| Crystal | E_g (eV) |
|---|---|
| FeTe2 | 0.92 |
| Y2Fe14B | 0 |
| CeFe4P12 | 0.13 |
| FeSe2 | 0.9 |
| FeAsS | 0.78 |
| K2Fe4O7 | 1.44 |
| Sr2FeNbO6 | 2.06 |
| ZnFe4CoO8 | 1.31 |
| GaFeO3 | 2.7 |
| Co0.6Zn0.4Fe2O4 | 1.32 |